The conduction band of Lu0.5Er0.5VO4 lies approximately 3.68 eV above its valence band. Scandium vanadate (ScVO₄) is a wide-gap material with a gap of approximately 3.49 eV. Ti0.9375V0.0625O2 is a semiconductor. Its gap is around 2.91 eV. ScV0.5P0.5O4 possesses a gap of 3.46 eV.